Take the band gap of Pr2TeO2 to be 2.6 eV.

Another example is PrSF, with a band gap of approximately 2.6 eV.

Consider PrFeO3, which has a band gap of approximately 1.99 eV.

Pr5Si3 is a metal ($E_g$ = 0 eV).